{"formula": "Bi4MoWO12 (Pca21, UV-visible absorption edge)", "source": "measured", "band gap [eV]": 2.6}
{"formula": "NaSbTe2 (Fm-3m)", "source": "measured", "band gap [eV]": 0.47}
{"formula": "Na0.0975Ti0.9025O2 (I41/amd, nanostructure, UV-visible absorption)", "source": "measured", "band gap [eV]": 3.35}
{"formula": "CdTe (F-43m, photoacoustic absorption edge, 300 K)", "source": "measured", "band gap [eV]": 1.5}
{"formula": "Ag8SnSe6 (Pmn21)", "source": "measured", "band gap [eV]": 0.82}
{"formula": "PtO2 (P-3m1, nanostructure, quoted from Jin et al. (2003))", "source": "measured", "band gap [eV]": 1.8}
{"formula": "Cu2NiGeS4 (I-4, film)", "source": "measured", "band gap [eV]": 1.8}
{"formula": "Zn0.40Cd0.60Te (F-43m, film, exciton photoluminescence plus binding energy, 4.5 K)", "source": "measured", "band gap [eV]": 1.84}
{"formula": "Bi2Mo0.94W0.06O6 (Pca21, orthorhombic Aurivillius, UV-vis diffuse reflectance)", "source": "measured", "band gap [eV]": 2.56}
{"formula": "Sr3Ti2O7 (I4/mmm, powder, diffuse reflectance, 295 K)", "source": "measured", "band gap [eV]": 3.44}
{"formula": "CuInSe2 (I-42d, film, optical transmission, 295 K)", "source": "measured", "band gap [eV]": 0.93}
{"formula": "MgZn2O3 (P63mc, optical transmission)", "source": "measured", "band gap [eV]": 3.99}